What is the band gap of Bi2Te1.6S1.4? It is 0.2 eV. The band gap in Cd3In2Te6 amounts to about 1.16 eV. The accepted value for the band gap of CsZnErTe3 is 2.12 eV. CdGa4Sb4Te is a semiconductor. Its band gap is approximately 0.8 eV.